Ca5Al2Sb6 is known to have an energy gap of 0.5 eV. With an energy gap of 6.0 eV, Ca3Al2Ge3O12 is an insulator. Take the energy gap of LiAlSe2 to be 3.6 eV. Al0.66In1.34Se3 is a semiconductor whose energy gap is around 2.2 eV. Ca2Al3Si4 has no energy gap: it is a metal. The accepted value for the energy gap of AlP is approximately 2.45 eV.